Reported measurements

composition	value (experimental) [1e-3 1/GPa]
Mg2SiO4 (Imma): Mean linear compressibility of the a axis (about 5.70 Å), -(1/a)da/dP, under hydrostatic pressure from 0 to 7.3 GPa; positive means the axis shortens	1.55
Ba(FeAs)2 (I4/mmm, powder): Linear compressibility of the a axis of tetragonal BaFe2As2, -(1/a)(da/dP), from a linear fit up to 6 GPa at low temperature (150 K and 75 K); positive means that a shrinks under pressure	3.18
FeSe (Cmme, powder, 50 K): Linear compressibility -(1/a)(da/dP) along the shorter in-plane axis a, at 50 K over 0-0.6 GPa (positive means contraction)	6.3
ZrNCl (R-3m, in the basal plane, 295 K): Relative change of the in-plane lattice constant with pressure, (1/a)(da/dP), of chlorine-deintercalated beta-ZrNCl0.7 at room temperature, from a Murnaghan fit to data up to 5.2 GPa (negative means contraction)	-2.8